formula & method & value [W/(m K)] \\
\hline
SiO2 (P42/mnm, 295 K): Lattice thermal conductivity of SiO2 in the unchanged rutile structure (pure stishovite) at ambient conditions, the reference for comparison with other polymorphs; the value itself, not a difference, direction not resolved & experiment & 80 \\
BN (P63/mmc, 295 K): Room-temperature thermal conductivity of zinc-blende (cubic) BN, the phase taken in place of hexagonal BN, in crystals enriched in 10B or 11B. It is the cubic phase's own value, not a difference, and a lower bound: the measured values exceed it & experiment & 1600 \\
SiC (P63mc, 6-layer polytype, along c, 300 K): Thermal conductivity along the c axis at 300 K of the 6H polytype of SiC (P63mc), lower than the 345 W/(m K) of the 4H polytype in the same study & experiment & 320 \\
AlN (P63mc, film, along c, 300 K): Cross-plane (along [0001]) thermal conductivity at 300 K of a 50-period GaN/AlN superlattice with nominal layers of 16 nm GaN and 16 nm AlN; interfaces are interdiffused & experiment & 10.1 \\
SiO2 (P42/mnm, along c, 295 K): Thermal conductivity of SiO2 in the alpha-quartz structure (P3121 or its mirror image, instead of rutile-type stishovite), parallel to the c axis, at ambient conditions; the value itself, not a difference & experiment & 10.8 \\
CaF2 (Fm-3m, 295 K): Thermal conductivity at room temperature under 1.0 GPa of hydrostatic pressure, the top of the measured range (0.1 to 1.0 GPa), having risen from 9.7 W/(m K) at the low-pressure end & experiment & 10.9 \\
NaCl (Fm-3m, polycrystal, 295 K): Thermal conductivity of rock-salt (B1) NaCl compressed to 28.4 GPa at room temperature, up from 5 W/(m K) at ambient pressure (uncertainty about 20%) & experiment & 50 \\
AlN (P63mc, film, along c, 300 K): Cross-plane (along [0001]) thermal conductivity at 300 K of a 50-period GaN/AlN superlattice with nominal layers of 8 nm GaN and 8 nm AlN; interfaces are strongly interdiffused (XRD fit: 10.00 nm GaN, 0.82 nm AlN, 5.01 nm graded AlGaN) & experiment & 6.4 \\